## TiSi2 (Fddd, powder): Linear modulus -c dP/dc of the c axis (8.55 A) of C54 TiSi2 under hydrostatic pressure, the inverse of its linear compressibility (positive: the axis shortens under pressure)
Experimental results
value: 5.59 Mbar